Some typical values of the band gap are 0.49 eV for PbTb2Te4, 1.9 eV for PbO (tetragonal), 2.3 eV for lead hexaferrite, 1.05 eV for PbSnS2, 1.13 eV for PbSb2S4, 2.8 eV for SnPbO3, 2.6 eV for V2PbO6, 2.99 eV for Pb5(VO4)3Cl, 0.32 eV for PbBi2Se4 and 2.14 eV for red lead (Pb3O4).